Values from experiment

| composition | value [Nb fraction x on the Ta site], lab-measured |
|---|---|
| Li3TaO4 (C2/c, powder): Solubility limit of Nb on the Ta site of monoclinic Li3TaO4: the largest x at which Li3Ta(1-x)Nb(x)O4 synthesised at 1273 K keeps the single monoclinic (C2/c) phase; from x = 0.6 to 0.8 it coexists with the cubic Li3NbO4-type phase | 0.6 |